Na₃VS₄ is a semiconductor whose forbidden gap is 2.1 eV. What is the forbidden gap of Li₂PbGeS₄? It is 2.41 eV.